Cadmium chromium sulfide (CdCr2S4) possesses a bandgap of approximately 1.6 eV.

Ba3GeS5 is characterized by a bandgap of around 3.0 eV.

SnS0.3Se0.7 and SrCdSiS4 have bandgaps of 0.91 and 3.61 eV, respectively.